Bandgap
- potassium trivanadate (KV3O8): 1.91 eV
- K(NiS)2: 0 eV
- KAgTeS3: 2.4 eV
- KHgAs: 0.14 eV